Values from experiment

## SiC (P63mc, 4-layer polytype, in the basal plane, 300 K)
Experimental results
thermal conductivity: 415 W/(m K)

## CaZn2Sb2 (P-3m1, polycrystal, subtracted, 302 K)
Experimental results
thermal conductivity: 2.5 W/(m K)

## Zn(GaO2)2 (Fd-3m, 295 K)
Experimental results
thermal conductivity: 22.9 W/(m K)

## La0.005Sr1.995Nb2O7 (Cmc21, 97.8% dense, along b, 308 K)
Experimental results
thermal conductivity: 1.05 W/(m K)

## Cu3SbSe4 (I-42m, polycrystal, 300 K)
Experimental results
thermal conductivity: 2.91 W/(m K)

## PtS2 (P-3m1, film, 4 nm, in the basal plane, 295 K)
Experimental results
thermal conductivity: 85.6 W/(m K)

## CoAs2 (P21/c, polycrystal, 300 K)
Experimental results
thermal conductivity: 11.7 W/(m K)

## La2Zr2O7 (Fd-3m, polycrystal, 95.5% dense, 295 K)
Experimental results
thermal conductivity: 2.14 W/(m K)